Table 9. Band-gap energy of some solids
Material	E_g (eV)
C22H14 (P-1)	1.78
Na2HC3N3O3	5.06